Another example is Ba2GdInSe5, with a band gap of approximately 2.24 eV.

BaCuSF has a band gap of 3.2 eV.

The band gap is 1.88 eV in Cu2BaGeSe4, against 1.8 eV in BaCeCuS3.

The band gap of Ba3N is 0 eV, as it is metallic.

It takes 3.2 eV to lift an electron across the band gap of BaZr0.92Fe0.08O3.